Some typical values of the band gap are 0.99 eV for AgIn₅Te₈ (alloy) and 0.22 eV for InTe.